ZnSe0.5Te0.5 is a semiconductor with a band gap of 2.3 eV.

The band gap in Pb0.93Sn0.07Te amounts to about 0.16 eV.

For PbTe0.65Se0.35, Eg = 0.3 eV.

The conduction band of tellurium lies about 0.33 eV above its valence band.